Band gap
- NaH₄C₃N₃O₄: 5.06 eV
- NaSbS₂: 1.73 eV
- NaI: 5.9 eV
- Hg₂Na: 0 eV
- NaH₃(SeO₃)₂: 4.95 eV
- Na₂In₂GeS₆: 3.17 eV
- Na₂Ga₂SiS₆: 3.93 eV
- NaSnAsS₄: 2.17 eV
- Na₂ZnGe₂S₆: 3.25 eV
- Na₈Mn₂(Ge₂Se₆)₂: 1.95 eV